NaCl (Fm-3m, from the absorption and Stokes shift) | measured | Eu2+ emission energy 2.9 eV